E_g(Cs₂AgTlCl₆) = 1.96 eV.

AgF₂ is a semiconductor. Its band gap is 2.2 eV.

For AgAs₂La, the band gap is zero.

The valence and conduction bands of Ag₆PS₅Br are separated by around 1.95 eV.

The conduction band of AgIn₅S₈ lies approximately 1.8 eV above its valence band.

Ag₃AuSe₂ is known to have a band gap of around 0.9 eV.